Laboratory data

[measured] CrO2 (P42/mnm, powder, 5 K): Magnetization per cation at 5 K in 50 kOe, not saturated, with V replacing 20% of the Cr (ferrimagnetic; undoped CrO2 saturates at 1.89 muB): value = 1.13 muB per cation